Measured properties

FeGeO3 (C2/c) by measurement -> unit cell 11.36 Å³ per atom
AlH19C6N2 (P21/c, 173 K) by measurement -> unit cell 8.76 Å³ per atom
Fe3BO5 (Pbam) by measurement -> unit cell a = 9.463 Å, b = 12.305 Å, c = 3.073 Å, 9.94 Å³ per atom
NaBH5N (Pbca, 173 K) by measurement -> unit cell a = 5.645 Å, b = 7.425 Å, c = 14.514 Å, 9.50 Å³ per atom
NiSnH24C6Se12N6 (P-1, 223 K) by measurement -> unit cell 13.81 Å³ per atom
FeC2O6N10H12 (P-1, 273 K) by measurement -> unit cell 9.81 Å³ per atom
PIr2 (Fm-3m) by measurement -> unit cell a = 5.543 Å, 14.19 Å³ per atom
Eu0.778Ba0.222O (Fm-3m, rock salt) by measurement -> unit cell a = 5.231 Å
Eu0.6Ba0.4Cd2As2 (P-3m1, trigonal, CaAl2Si2-type, 300 K) by measurement -> unit cell a = 4.475 Å, c = 7.511 Å
Ba0.2Eu0.8TiO3 (Pm-3m, 84% dense, 295 K) by measurement -> unit cell a = 3.92 Å
LuPO4 (I41/amd, 298 K) by measurement -> unit cell a = 6.79 Å, c = 5.956 Å, 11.44 Å³ per atom
U2Pt2In (P4/mbm, ceramic, tetragonal U3Si2-type) by measurement -> unit cell a = 7.654 Å, c = 3.725 Å